What is the band gap of NbTe2? It has none, as it is a metal.

CsCa2Nb3O10 possesses a band gap of approximately 3.65 eV.

The band gap of GaNb4Se8 is about 0.12 eV.

Nb4AlC3 is a metal, with no band gap.